Table 6. Band gap of some solids
Material	E_g (eV)
NpN	0
Si₄Al₂O₂N₆	6.2
Y₂Ta₂O₅N₂	2.2
Zn₂PN₃	3.7
MnZn(GeN₂)₂	2.6
BaMg₃SiN₄	4.0
Pb₃Na	0
Na₃VS₄	2.1
NaBr	7.5
NaOsO₃	0.1